Experimental results

Measurements on C6H6O5N2 (P-1, 293 K) yield a unit cell of 9.83 Å³ per atom.